{"formula": "HoNi2B2C (I4/mmm, 77 K)", "source": "measured", "elastic constant C11 [GPa]": 294.7}
{"formula": "Nb3Sn (Pm-3n, 300 K)", "source": "measured", "elastic constant C11 [GPa]": 253.8}
{"formula": "BP (F-43m)", "source": "measured", "elastic constant C11 [GPa]": 354}
{"formula": "Sr(NO3)2 (Pa-3, 298 K)", "source": "measured", "elastic constant C11 [GPa]": 42.81}
{"formula": "SrTiO3 (Pm-3m, 300 K)", "source": "measured", "elastic constant C11 [GPa]": 315.6}
{"formula": "SrMoO4 (I41/a)", "source": "measured", "elastic constant C11 [GPa]": 119}
{"formula": "CsCdF3 (Pm-3m)", "source": "measured", "elastic constant C11 [GPa]": 107.8}
{"formula": "Si (Fd-3m, 300 K)", "source": "measured", "elastic constant C11 [GPa]": 165.8}
{"formula": "Fe0.41Ni0.59 (Fm-3m)", "source": "measured", "elastic constant C11 [GPa]": 224}
{"formula": "Pu0.98Ga0.02 (Fm-3m)", "source": "measured", "elastic constant C11 [GPa]": 35.3}
{"formula": "MoS2 (P63/mmc)", "source": "measured", "elastic constant C11 [GPa]": 238}
{"formula": "AlGaAs2 (F-43m)", "source": "measured", "elastic constant C11 [GPa]": 118.9}
{"formula": "NbN (Fm-3m, 295 K)", "source": "measured", "elastic constant C11 [GPa]": 608}
{"formula": "AgAu3 (Fm-3m)", "source": "measured", "elastic constant C11 [GPa]": 166.5}
{"formula": "LiCl (Fm-3m, 300 K)", "source": "measured", "elastic constant C11 [GPa]": 49.4}
{"formula": "Cs2AgBiBr6 (Fm-3m)", "source": "measured", "elastic constant C11 [GPa]": 44.52}
{"formula": "KLiSO4 (P63)", "source": "measured", "elastic constant C11 [GPa]": 57.24}
{"formula": "As (R-3m, 295 K)", "source": "measured", "elastic constant C11 [GPa]": 123.6}
{"formula": "CdS (P63mc)", "source": "measured", "elastic constant C11 [GPa]": 86.5}
{"formula": "AgAu (Fm-3m)", "source": "measured", "elastic constant C11 [GPa]": 147.7}
{"formula": "BaF2 (Fm-3m, at 298 K, by ultrasonic pulse superposition, on a single crystal)", "source": "measured", "elastic constant C11 [GPa]": 92.1}
{"formula": "Bi2Te3 (R-3m, 300 K)", "source": "measured", "elastic constant C11 [GPa]": 68.47}
{"formula": "K (Im-3m)", "source": "measured", "elastic constant C11 [GPa]": 3.71}
{"formula": "Ca(HO)2 (P-3m1)", "source": "measured", "elastic constant C11 [GPa]": 102}